Experimental results

Researchers measured GdNi (Cmcm, at 25 K, by x-ray absorption, on a polycrystal) and found that its lanthanide valence is 3.
When YbCu (Pnma, at room temperature, by x-ray absorption spectroscopy, on a polycrystal) is measured, the lanthanide valence is 2.05.